The band gap of FeTa₃S₆ is 0 eV, as it is metallic. Take the band gap of CaAl₂S₄ to be around 4.63 eV. The band gap is 2.84 eV in Zn₅In₂S₈, against 0.5 eV in LaBiSSeO. Consider Pb₁₉As₂₆S₅₈, which has a band gap of about 1.59 eV. The band gap of Ag₂S (monoclinic) is around 1.0 eV. The band gap of HfSiS is 0 eV, as it is metallic. CuPS₃ possesses a band gap of 2.2 eV. With a band gap of 2.34 eV, BaBiBS₄ is a semiconductor. Consider Pb₁₀Ag₃Sb₁₁S₂₈, which has a band gap of 1.39 eV.